Cd3In2Te6
Gap: 1.16 eV

GaInO3
Gap: 3.3 eV

InPt3
Gap: 0 eV

CuIn5S8
Gap: 1.3 eV

AgInSe2
Gap: 1.23 eV

CeIn2Ni9
Gap: 0 eV

UPd2In
Gap: 0 eV

InAs0.81P0.19
Gap: 0.56 eV

InTlSnS4
Gap: 1.8 eV

Eu3In2P4
Gap: 0.5 eV